Eu3InP3 has a 0.5 eV band gap.

YbIn5Co has a band gap of 0 eV. It is a metal.

What is the band gap of CuInGeSe4? It is around 1.26 eV.

Ga0.90In0.10Se has a band gap of approximately 1.92 eV.

In4S5 has a band gap of around 0.9 eV.

Ba3In2Cu2Se2O5 has a band gap of approximately 1.32 eV.

Ti2In5 is a metallic conductor, and has no band gap.

In0.821Ga0.179As has a band gap of 0.54 eV.

It takes 3.6 eV to lift an electron across the band gap of SrIn2O4.

For Li2In2GeS6, $E_g$ = 3.45 eV.